Some typical values of the band gap are 4.36 eV for Ga1.8In0.2O3, 3.17 eV for Na2In2GeS6, 0.86 eV for HgIn2Te4 and 0.96 eV for AgInTe2.